Values from experiment

ZrV2 (Fd-3m): Entropy of the low-temperature structural transition of the cubic Laves phase V2Hf(1-x)Zr(x), given as a positive magnitude, for alloys on the ZrV2 side (x above about 0.4, so less than about 60% of the Zr replaced by Hf); it drops to about 2 J/(mol K) once more than about 70% of the Zr is replaced by measurement -> value 5.5 J/(mol K)